For BaNbO(IO3)5, Eg = 3.64 eV. Cu3NbS3.2Se0.8 is known to have a forbidden gap of 2.43 eV. Nb2Pt is a metallic conductor, and has no forbidden gap. The conduction band of potassium triniobate (KNb3O8) lies about 3.7 eV above its valence band. Bismuth calcium niobate is a wide-gap material with a forbidden gap of around 3.46 eV. It takes about 0.13 eV to lift an electron across the forbidden gap of GaNb4S8.